For Sr0.25Pb1.75GeSe4, the band gap is around 1.45 eV. For CsSn0.28Ge0.72Br3, the band gap is 2.3 eV. The valence and conduction bands of Cu0.645Ga0.615Ge0.38S2 are separated by around 2.28 eV. Consider SrHgGeSe₄, which has a band gap of around 2.42 eV. GeAs₂ possesses a band gap of 1.06 eV. Mg₂Ge is known to have a band gap of approximately 0.54 eV.